E_g(Sr₂ZnCu₂(SeO)₂) = 2.16 eV. Consider copper antimony disulphide (CuSbS₂), which has a band gap of 1.5 eV. It takes about 1.9 eV to lift an electron across the band gap of copper(II) niobate. The band gap in C₂₂H₁₈NPCuI amounts to 2.3 eV. Copper indium disulfide is a semiconductor. Its band gap is 1.53 eV. E_g(Cu₂ZnSiTe₄) = 1.47 eV.